Experimental results

As measured, PbWO4 (I41/a, powder) is found to have a unit cell of a = 5.468 Å, c = 12.064 Å.
AuCN (P6mm, powder, 10 K) was studied experimentally, and its unit cell equals c = 5.098 Å.
Al2TiO5 (Cmcm, pseudobrookite, Cmcm setting) was studied experimentally, and its unit cell equals a = 3.6 Å.
As measured, C6H18Cl6N2Pb (Cmc21, phase II, orthorhombic layered Ruddlesden-Popper perovskite, 295 K) is found to have a unit cell of a = 26.725 Å, b = 8.019 Å, c = 7.812 Å.
As measured, FeH7SO8 (P-1, 296 K) is found to have a unit cell of 10.00 Å³ per atom.
Ag2Te (P21/c) was studied experimentally, and its unit cell equals 22.61 Å³ per atom.
MnFe2Si (Fm-3m) was studied experimentally, and its unit cell equals a = 5.59 Å, 10.92 Å³ per atom.
ErBi2ClO4 (P4/mmm) was studied experimentally, and its unit cell equals a = 3.841 Å, c = 8.877 Å, 16.37 Å³ per atom.